With a forbidden gap of around 1.0 eV, diindium tritelluride (In2Te3) is a semiconductor. How wide is the forbidden gap in lanthanum sesquitelluride (La2Te3)? It's about 1.4 eV. Consider lead monotelluride, which has a forbidden gap of 0.31 eV. For samarium(III) telluride (Sm2Te3), E_g = 0.7 eV.